The valence and conduction bands of SbTaO₄ are separated by around 3.7 eV. For NiSbS, the forbidden gap is zero. Rb₃Sb₂Br₉ has a forbidden gap of approximately 2.48 eV. E_g(SbF₃) = 4.3 eV. Ga0.6In0.4Sb has a forbidden gap of 0.4 eV. The conduction band of SbNbO₄ lies approximately 3.1 eV above its valence band.